Values from experiment

Fe2Cu6SnS8 (P-4m2) | lab-measured | unit cell a = 7.603 Å, c = 5.358 Å, 18.22 Å³ per atom
URu2Si2 (I4/mmm, tetragonal ThCr2Si2-type, 300 K) | lab-measured | unit cell a = 4.133 Å, c = 9.584 Å
La3Te4 (I-43d, powder, cubic Th3P4 type, 300 K) | lab-measured | unit cell a = 9.626 Å
Na6P2H2O9 (C2/c) | lab-measured | unit cell 11.35 Å³ per atom
BaTe2 (I4/mcm) | lab-measured | unit cell a = 7.181 Å, c = 8.898 Å
Li10N3Br (P-6m2, powder) | lab-measured | unit cell a = 7.416 Å, c = 3.865 Å
Cu2SnS2.1Se0.9 (Cc) | lab-measured | unit cell a = 6.73 Å
Mo2P2O11 (Pnma) | lab-measured | unit cell a = 12.58 Å, b = 6.338 Å, c = 10.38 Å, 13.79 Å³ per atom
Sc2Ni12P7 (P-6) | lab-measured | unit cell a = 9.013 Å, c = 3.59 Å, 12.03 Å³ per atom
La6Mg23P (Fm-3m, 298 K) | lab-measured | unit cell a = 14.635 Å, 26.12 Å³ per atom
Sc6Te2Rh (P-62m) | lab-measured | unit cell a = 7.718 Å, c = 3.838 Å, 22.00 Å³ per atom
Zn(IO3)2 (P21, powder) | lab-measured | unit cell a = 10.946 Å, b = 5.131 Å, c = 10.883 Å
CoTeMoO6 (P21212, 293 K) | lab-measured | unit cell b = 5.246 Å
ZnWO4 (P2/c) | lab-measured | unit cell 11.03 Å³ per atom
HgSb4S8 (C2/c) | lab-measured | unit cell 24.23 Å³ per atom
K2Cr2O7 (C2/m) | lab-measured | unit cell 16.18 Å³ per atom
CaMgSiO4 (Pnma) | lab-measured | unit cell a = 11.105 Å, b = 6.381 Å, c = 4.821 Å, 12.20 Å³ per atom
Ni2P2O7 (P21/c) | lab-measured | unit cell 10.71 Å³ per atom
C2H5P3N4SCl4 (P21/c, 298 K) | lab-measured | unit cell 16.18 Å³ per atom
Cr0.95Ge0.05 (Im-3m) | lab-measured | unit cell a = 2.894 Å
C11H13ClN2O (P-1, 296 K) | lab-measured | unit cell 9.93 Å³ per atom
TaSbO4 (Pnna) | lab-measured | unit cell a = 4.916 Å, b = 11.78 Å, c = 5.542 Å, 13.37 Å³ per atom
LuPrV2O8 (I41/amd) | lab-measured | unit cell a = 7.2 Å, c = 6.358 Å
TiC0.48N0.52 (Fm-3m, 298 K) | lab-measured | unit cell a = 4.283 Å
Ba2MgH6 (P-3m1, powder) | lab-measured | unit cell a = 5.726 Å, c = 4.515 Å
K3SnHF8 (C2/c) | lab-measured | unit cell 16.17 Å³ per atom
Ag(Mo3S4)2 (R-3, powder) | lab-measured | unit cell a = 9.31 Å, c = 10.82 Å
FeAs (Pnma, powder, orthorhombic MnP-type, 300 K) | lab-measured | unit cell a = 5.439 Å, b = 3.373 Å, c = 6.026 Å
CeCoAsO (P4/nmm) | lab-measured | unit cell a = 4.015 Å, c = 8.364 Å
ScSiTe3 (R-3, powder) | lab-measured | unit cell a = 6.996 Å
CuNbN2 (R-3m, powder) | lab-measured | unit cell a = 3.142 Å, c = 17.385 Å
Zn3Au (Pm-3n) | lab-measured | unit cell a = 7.903 Å, 15.43 Å³ per atom